Table 1. Energy gap of some solids
Material	$E_g$ (eV)
Rb6(PS5)(P2S10)	2.3
Cd4P2Cl3	2.21
As0.41P0.59	0.19
lead selenohypodiphosphate	1.88
Al1.04In0.96P2	2.3
lithium zinc phosphide	2.04